Band gap
- ScV0.2P0.8O4: 4.18 eV
- YTaN2O: 2.1 eV
- Li2La2Ti3O10: 3.64 eV
- KBiFe2O5: 1.6 eV
- SnPbO3: 2.8 eV
- Ba2TeO: 2.93 eV